Table 2. Band gap of some solids
Material	E_g (eV)
SrCdGeSe₄	1.9
tungsten diselenide (WSe₂)	1.2
Nd₄Se₃O₄	1.87
Cu₂CeSe₃	0.22
K₂Zn₃Se₄	3.0
Cu₂HgSnSe₄	0.17
hafnium diselenide (HfSe₂)	1.13
PbS0.5Se0.5	0.33
barium titanium selenide (BaTiSe₃)	0.2
BaHgGeSe₄	2.49